{"formula": "Zr3Pt3Sb4 (I-43d, powder)", "source": "lab-measured", "unit cell": "a = 9.359 Å"}
{"formula": "LaAl3Au (I4mm, 295 K)", "source": "lab-measured", "unit cell": "a = 4.366 Å"}
{"formula": "CsB9H5CBr5 (P4/nmm, 150 K)", "source": "lab-measured", "unit cell": "a = 8.387 Å, c = 10.585 Å, 17.73 Å³ per atom"}
{"formula": "MgCr2S4 (Fd-3m, powder)", "source": "lab-measured", "unit cell": "a = 10.143 Å"}
{"formula": "C4H8Cl3MoO2 (P-1, 100 K)", "source": "lab-measured", "unit cell": "12.09 Å³ per atom"}
{"formula": "Ca3GeO (Imma, 100 K)", "source": "lab-measured", "unit cell": "a = 6.676 Å, b = 9.441 Å, c = 6.676 Å"}
{"formula": "C21H15BiO6 (R3, 295 K)", "source": "lab-measured", "unit cell": "a = 19.561 Å, c = 4.097 Å, 10.52 Å³ per atom"}
{"formula": "Ni24Pt76 (Fm-3m)", "source": "lab-measured", "unit cell": "a = 3.84 Å"}